composition, source, elastic constant C13 [GPa]
"Se (P3221, at room temperature, on a single crystal)", lab-measured, 20.2
"Mn3Ge (P63/mmc, hexagonal kagome, antiferromagnetic, 300 K)", lab-measured, 12.5
"BeO (P63mc, 300 K)", lab-measured, 88.48
Y (P63/mmc), lab-measured, 20
"ZrSiO4 (I41/amd, zircon, 293 K)", lab-measured, 160
"CH4N2S (Pnma, 293 K)", lab-measured, 5.67
InPS4 (I-4), lab-measured, 26.6
Ca0.96Na0.04Al1.96Si2.04O8 (P-1), lab-measured, 55.3